Values from experiment

Ti3Al (P63/mmc) by measurement -> elastic constant C12 89 GPa
BeO (P63mc) by measurement -> elastic constant C12 125 GPa